Some typical values of the band gap are 1.2 eV for RhAsS, 0 eV for ZrS, 2.44 eV for Cu3NbS3.4Se0.6 and 2.41 eV for Li₂PbGeS₄.